Table 7. Band gap of some solids
Material	E_g (eV)
palladium monoselenide (PdSe)	0.2
lead(II) selenate (PbSeO₄)	4.3
Se (hexagonal)	1.8
CuInGeSe₄	1.26
Ga0.4In1.6Se3	2.04
Sn2SbS1.8Se0.2I3	1.6
Tl₂Hg₃Se₄	1.57
LaMo₆Se₈	0
Pb0.6Ge0.4Se	0.4
BGGSe (BaGa₂GeSe₆)	2.22